Going from Cu2Ga4Te7 to CuSbPbS1.5Se1.5, the forbidden gap rises from 1.04 eV to 1.06 eV.

How wide is the forbidden gap in Sr3Sc2Cu2Se2O5? It's about 2.9 eV.

$E_g$(BaCu2Ge0.3Sn0.7Se4) = 1.57 eV.

Copper thiogallate's forbidden gap is around 2.43 eV.

Mg2Cu is a metallic conductor, and has no forbidden gap.

Another example is CuInS0.4Se1.6, with a forbidden gap of 0.99 eV.

The forbidden gap of SnCu5 is 0 eV, as it is metallic.

CuRh2S4 is a metal, with no forbidden gap.

Another example is CuIn5Te8, with a forbidden gap of 0.94 eV.